Table 3. Energy gap of some solids
Material	E_g (eV)
LuPO4	8.27
GaP0.2As0.8	1.65
Ca2CdP2	1.98
Fe2P	0
GaInP2	1.9
AgBi(PSe3)2	1.4
Cs2InP2S7	3.24
GaP	2.26
P2Pd3S8	2.12
ZrRuP	0